AgH3C4IN is a semiconductor whose band gap is approximately 2.92 eV.

With a band gap of about 2.2 eV, Li3N is a semiconductor.